PbFe0.5Nb0.5O3's band gap is approximately 2.67 eV.

Bismuth pyrotitanate possesses a band gap of around 3.0 eV.

The band gap of Ti0.875V0.125O2 (2.59 eV) is narrower than that of KH3(SeO3)2 (4.88 eV).

For BaTeO3 (P21/m), the band gap is 3.7 eV.

$E_g$(Fe1.4Ga0.6O3) = 2.46 eV.

Thallic oxide has a band gap of around 1.4 eV.

Mg3(VO4)2 exhibits a band gap of 3.85 eV.

CsHf0.5W1.5O6 is a wide-gap material with a band gap of 3.5 eV.

With a band gap of approximately 1.82 eV, Co(SbO3)2 is a semiconductor.